Table 6. Energy gap of some solids
Material	$E_g$ (eV)
Ce4Si3S12	2.38
Rb6Ta4S25	2.35
Tl2SnS3	1.44
Ag3SbS3	1.8